Bandgap
- Sn2SbS2I3: 1.5 eV
- Cu2GeS2.4Se0.6: 1.57 eV